For RuPAs, Eg = 0.8 eV.

LaRhP is a metal, with no forbidden gap.

InPS4 possesses a forbidden gap of around 3.44 eV.

Cd3P2 and Li3PO4 have forbidden gaps of 0.55 and 8.0 eV, respectively.

Rb2MnP2Se6 is known to have a forbidden gap of 2.41 eV.

The forbidden gap of PdP2 (0.65 eV) is narrower than that of KEuPSe4 (1.88 eV).

For Mg3P2, Eg = 1.6 eV.

For NiPSe3, the forbidden gap is around 1.2 eV.